Bandgap
- VS₄: 1.0 eV
- GaV₄Se₈: 0.17 eV
- Ca₂V₂O₇: 2.67 eV
- ScVO₄: 3.49 eV
- VAs: 0 eV
- V₅O₉: 0.2 eV